LiInO2
Energy gap: 4.0 eV

Cu3LiSn2O6
Energy gap: 2.2 eV

Al2O3 (sapphire)
Energy gap: 9.0 eV

CdLa2O2Se2
Energy gap: 3.3 eV

PbBi2Nb2O9
Energy gap: 2.88 eV

AgIO3
Energy gap: 3.4 eV